| Crystal | Gap (eV) |
|---|---|
| UNi2Ge2 | 0 |
| U3Bi4Ni3 | 0.1 |
| NiS | 0.15 |
| LaNi5 | 0 |
| NiTa3S6 | 0 |
| Ni2Mo3O8 | 1.7 |